The valence and conduction bands of Cd0.245Hg0.755Te are separated by 0.14 eV.

Take the band gap of Li2Cd3(SeO3)4 to be approximately 4.88 eV.

It takes about 4.1 eV to lift an electron across the band gap of CsCdBr3.

Cd0.99Be0.01Te (Eg = 1.53 eV) is a semiconductor.

Take the band gap of Cd4HgTe5 to be around 1.05 eV.

ZnCd3O4 is a semiconductor with a band gap of around 2.8 eV.

What is the band gap of CdF2? It is 8.0 eV.

CsCdCl3 is a wide-gap material with a band gap of approximately 4.75 eV.

Take the band gap of CdYb2S4 to be approximately 2.5 eV.

Cd2Ta2O7 has a 3.35 eV band gap.